With a bandgap of 3.49 eV, ScVO4 is a wide-gap material. Zn3V2TeO10 is a semiconductor with a bandgap of 2.96 eV.